Values from experiment

composition & method & value [J/m2] \\
\hline
SiO2 (P3221, (10-10) face): Fracture surface energy of the {10-10} prism plane of alpha-quartz, per unit area of new surface, from tensile fracture in a water-free liquid at room temperature (positive = energy cost; uncertainty 1.0 J/m2; an upper bound on the thermodynamic surface energy) & experiment & 3 \\
Ir (Fm-3m): Surface energy of bulk iridium (thick limit): energy cost per unit area of free surface, positive means the surface costs energy; an experimental estimate that is not specific to the (001) face & experiment & 3.05 \\
ZrO2 (P42/nmc, powder): Surface enthalpy of tetragonal ZrO2 nanocrystals, averaged over faces: slope of measured excess enthalpy against the total surface plus interface area found from crystallite size (aggregated powder); positive means that making surface costs energy & experiment & 0.9 \\
Ru (P63/mmc): surface energy of bulk Ru, an average over faces, estimated by extrapolating the liquid's measured surface tension to 0 K & experiment & 2.99 \\
CeO2 (Fm-3m, nanostructure): Surface enthalpy of anhydrous (water-free) CeO2, averaged over the faces that nanocrystals expose: excess enthalpy per unit area relative to the bulk, positive meaning that the surface costs energy (uncertainty 0.02 J/m2) & experiment & 1.16 \\
TiO2 (Pbca, nanostructure): Surface enthalpy of brookite TiO2: the excess enthalpy per unit of surface area relative to the bulk crystal (positive means the surface costs energy), averaged over the faces present on nanocrystals rather than for (010) alone; estimated uncertainty 0.2 J/m2, from a line through one nanocrystalline sample and bulk brookite & experiment & 1 \\